Reported measurements

CuRh0.95Mn0.05O2 (R-3m) | lab-measured | unit cell a = 3.08 Å, c = 17.09 Å
Li0.98MnO2 (Pmmn) | lab-measured | unit cell a = 2.8 Å, b = 4.57 Å, c = 5.75 Å
C7H4N2O2S2 (P-1, 298 K) | lab-measured | unit cell 13.1 Å³ per atom
Nd (P63/mmc) | lab-measured | unit cell a = 3.66 Å, c = 11.8 Å, 34.2 Å³ per atom
FePH4O6 (P21/c, 295 K) | lab-measured | unit cell 9.4 Å³ per atom
H7C3SN3O3 (P21/c, 153 K) | lab-measured | unit cell 10.0 Å³ per atom
TlI (Pm-3m) | lab-measured | unit cell a = 4.2 Å, 37.0 Å³ per atom
Sr3CoTaO7 (I4/mmm) | lab-measured | unit cell a = 3.92 Å, c = 20.36 Å
H6C2SN4 (C2/c, 295 K) | lab-measured | unit cell 9.8 Å³ per atom
Na3Ge2P3 (P21/c, monoclinic, own structure type, 293 K) | lab-measured | unit cell a = 7.29 Å, b = 14.77 Å, c = 7.05 Å
CdH5C5N2O5 (P21/c, 296 K) | lab-measured | unit cell 10.6 Å³ per atom
Ir0.6Ru0.4 (Fm-3m) | lab-measured | unit cell a = 3.82 Å
KRb2ScF6 (I4/m, 240 K) | lab-measured | unit cell a = 6.37 Å, c = 9.02 Å, 18.3 Å³ per atom
Mg0.1Co0.9Ta2O6 (P42/mnm, 300 K) | lab-measured | unit cell a = 4.73 Å, c = 9.17 Å
Ca2SiO4 (Pnma) | lab-measured | unit cell a = 11.37 Å, b = 6.78 Å, c = 5.09 Å, 14.0 Å³ per atom
Ba2B11H7O22 (P-1, 296 K) | lab-measured | unit cell 10.3 Å³ per atom
ErNiAl (P-62m, polycrystal) | lab-measured | unit cell a = 6.97 Å, c = 3.8 Å
ErSn1.1Ge0.9 (Cmcm, ZrSi2-type orthorhombic, 300 K) | lab-measured | unit cell a = 4.22 Å, b = 16.06 Å, c = 4.04 Å
C5H3NO2 (P-1) | lab-measured | unit cell 10.8 Å³ per atom
Sr2ScFePO3 (P4/nmm) | lab-measured | unit cell a = 4.02 Å
H19C6N7O4 (P-1, 150 K) | lab-measured | unit cell 9.6 Å³ per atom
NaMoF6 (Fm-3m, powder) | lab-measured | unit cell a = 8.19 Å
C12H22CdCl2N4S2 (P-1, 293 K) | lab-measured | unit cell 10.8 Å³ per atom
TbCd3 (P63/mmc) | lab-measured | unit cell a = 6.58 Å, c = 4.92 Å, 23.1 Å³ per atom
ZnO (P63mc, 293 K) | lab-measured | unit cell a = 3.25 Å, c = 5.2 Å, 11.9 Å³ per atom
C36H22F10 (P-1, 183 K) | lab-measured | unit cell a = 6.06 Å, b = 8.22 Å, c = 14.48 Å
Ni0.481Fe2.514O4 (Fd-3m, 295 K) | lab-measured | unit cell a = 8.37 Å
Rb2Se5 (P212121) | lab-measured | unit cell a = 6.91 Å, b = 7.13 Å, c = 18.3 Å
C9H5ClNO2 (P21, 160 K) | lab-measured | unit cell 10.5 Å³ per atom
NbB2 (P6/mmm, powder, AlB2-type hexagonal) | lab-measured | unit cell a = 3.11 Å, c = 3.27 Å
Zn0.9086Co0.0914O (P63mc, 295 K) | lab-measured | unit cell a = 3.25 Å, c = 5.2 Å
HfBrN (Pmmn) | lab-measured | unit cell a = 3.56 Å, b = 4.12 Å, c = 8.64 Å, 21.1 Å³ per atom